Laboratory data

Researchers measured CeRhIn5 (P4/mmm, at 295 K, by high-pressure x-ray diffraction, on a powder) and found that its pressure derivative of the bulk modulus is 5.6.
When TbFeO3 (Pnma, give or take 0.6, by x-ray diffraction under pressure, on a powder) is measured, the pressure derivative of the bulk modulus is 4.
Researchers measured Zn (P63/mmc, at room temperature, by x-ray diffraction under pressure, on a polycrystal) and found that its pressure derivative of the bulk modulus is 5.6.